The band gap is 3.34 eV for Pb2TiOF(SeO3)2Cl, 2.19 eV for Rb2TiCu2S4, 1.94 eV for Er2Ti2S2O5, 2.44 eV for Cs2TiAg2S4, 3.2 eV for SrTiO3 and 3.4 eV for CaLa2Ti3O10.